The bandgap in K₄Hf₃Se₁₄ amounts to 2.02 eV.

Hf₃N₄ is characterized by a bandgap of about 1.8 eV.

CsHfCuS₃'s bandgap is 1.7 eV.

The accepted value for the bandgap of Hf₂Se₃S is approximately 1.35 eV.

Nd₂Hf₂O₇'s bandgap is 5.0 eV.

GaHf₂ has no bandgap: it is a metal.